Some typical values of the bandgap are 4.16 eV for SrSnO3, 0.93 eV for SrGa2Te4, 3.81 eV for SrSe, 3.15 eV for Sr0.93La0.07TiO3, 3.94 eV for Li2SrSiS4, 4.1 eV for SrS, 4.68 eV for Sr2Si5N8, 3.9 eV for SrMg3SiN4, 2.4 eV for Sr3Sc2Ag2Se2O5 and 5.7 eV for SrIBr.